Bi12SnO20 exhibits a bandgap of approximately 2.86 eV.

NbSn2 has a bandgap of 0 eV. It is a metal.

For Ni3Sn4, the bandgap is zero.

For Ag2SnTe3, the bandgap is approximately 0.08 eV.